- NiO0.9F0.1 (R-3m, film, optical measurement): band gap (experimental) 3.72 eV
- BiClO (P4/nmm, at an unstated temperature): band gap (experimental) 3.46 eV
- LiMgP (F-43m, optical): band gap (experimental) 2.43 eV
- MnBr2 (P-3m1, film, 2 layers, scanning tunnelling spectroscopy, 1.7 K): band gap (experimental) 5.1 eV